For V₆O₁₃, the band gap is about 0.12 eV. Lu0.5Yb0.5VO4 exhibits a band gap of 3.66 eV. Ni₃V₂O₈ is a semiconductor with a band gap of about 2.29 eV. YVO₃ is known to have a band gap of 1.7 eV.